The conduction band of GaTe lies around 1.66 eV above its valence band. For PuCoGa₅, the bandgap is zero. Dy₄GaSbS₉ is a semiconductor with a bandgap of around 2.58 eV. The conduction band of CuIn0.88Ga0.12Se2 lies about 1.02 eV above its valence band. How wide is the bandgap in GaTe0.6Se0.4? It's 1.78 eV. GaP exhibits a bandgap of 2.26 eV.